The band gap of BiPO₄ (P21/c) is approximately 3.85 eV.

How wide is the band gap in Na₂SnO₃? It's 4.2 eV.

Ag₅IO₆ has a band gap of 1.4 eV.

Nb₃O₇F has a 3.39 eV band gap.